Band gap
- CeSbSe₂O: 0.6 eV
- Li₂RuO₃: 0.11 eV
- MnO₂ (β): 0.26 eV
- Zn₂SiO₄: 5.4 eV
- Ge(SeO₃)₂: 5.27 eV
- Sr2Ti0.6Mn0.4O4: 1.8 eV